Reported measurements

## P3N5 (Imm2, powder)
Experimental results
unit cell: a = 2.613 Å

## EuPS3 (P21/c)
Experimental results
unit cell: 23.32 Å³ per atom

## V15Ni (Im-3m)
Experimental results
unit cell: a = 3.013 Å

## NaCa2Si3HO9 (P-1)
Experimental results
unit cell: 11.99 Å³ per atom

## Y4GaCo4 (C2/m)
Experimental results
unit cell: a = 10.233 Å, b = 4.115 Å, c = 8.811 Å

## SiO2 (P3221, 298 K)
Experimental results
unit cell: a = 4.914 Å, c = 5.405 Å, 12.56 Å³ per atom

## H6CN2 (P21/c)
Experimental results
unit cell: 8.02 Å³ per atom

## Ce2SiTeO4 (Pbcm, 153 K)
Experimental results
unit cell: a = 6.365 Å, b = 7.281 Å, c = 11.274 Å, 16.33 Å³ per atom

## KPO2F2 (Pnma)
Experimental results
unit cell: a = 8.039 Å, b = 6.205 Å, c = 7.635 Å, 15.87 Å³ per atom

## Cu3Sb0.94Sn0.06Se4 (I-42m, 97.2% dense)
Experimental results
unit cell: a = 5.651 Å, c = 11.252 Å

## H6C5N2O2 (P-1)
Experimental results
unit cell: 9.83 Å³ per atom

## Nb2As0.3S0.7C (P63/mmc, 293 K)
Experimental results
unit cell: a = 3.308 Å, c = 11.649 Å

## LiMgN (Pnma, powder)
Experimental results
unit cell: a = 7.159 Å, b = 3.507 Å, c = 5.014 Å

## ZnH10C6S2N4O8 (P-1, 298 K)
Experimental results
unit cell: 10.07 Å³ per atom

## Sr3MgSi2O8 (P21/c, powder, monoclinic P21/a)
Experimental results
unit cell: a = 13.872 Å, b = 5.457 Å, c = 9.452 Å

## AgInS2 (I-42d)
Experimental results
unit cell: a = 5.879 Å, c = 11.204 Å